The forbidden gap in Cu₂PbO₂ amounts to about 1.7 eV. KCu₃S₂ is known to have a forbidden gap of around 1.46 eV. Going from CuGe₂P₃ to Cu₂OSeO₃, the forbidden gap rises from 0.9 eV to 2.5 eV.